| Material | Band gap (eV) |
|---|---|
| GdNbO4 | 4.93 |
| NbCl5 | 2.7 |
| Nb3Al2N | 0 |
| CoNb3S6 | 0 |
| BaBi2Nb2O9 | 3.3 |
| Nb0.6Ir0.4 | 0 |